AgAsS₂ is a semiconductor. Its forbidden gap is about 2.08 eV.

The valence and conduction bands of SnS0.1Se0.9 are separated by 0.86 eV.

For Tl₂S, the forbidden gap is around 1.2 eV.

The forbidden gap of Cs(SbS₂)₂ is 2.05 eV.

CsCu₅S₃ is a semiconductor with a forbidden gap of 1.41 eV.

The valence and conduction bands of Cu0.645Ga0.615Ge0.38S2 are separated by about 2.28 eV.

NbPbS₃ is metallic, so its forbidden gap is 0 eV.

Consider Y₂O₂S, which has a forbidden gap of approximately 4.7 eV.

Another example is Ca₂SnS₄, with a forbidden gap of 2.32 eV.

The accepted value for the forbidden gap of CsEuAsS₃ is 2.0 eV.